| Material | Bandgap (eV) |
|---|---|
| chromium germanium carbide | 0 |
| YCr6Ge6 | 0 |
| chromic iodide (CrI3) | 1.2 |
| CrFeO3 | 1.67 |